The accepted value for the band gap of As0.19P0.81 is about 0.2 eV.

Consider Tl3AsS4, which has a band gap of 1.8 eV.